CsLi0.2W1.8O6
Bandgap: 3.5 eV

Cs3Bi2Br6.75Cl2.25
Bandgap: 2.67 eV